The forbidden gap of B₂Ir₃Th is 0 eV, as it is metallic. How wide is the forbidden gap in boron monosulfide? It's 3.1 eV. The conduction band of caesium triborate (CsB₃O₅) lies approximately 7.42 eV above its valence band. B (β-rhombohedral) is characterized by a forbidden gap of approximately 1.56 eV.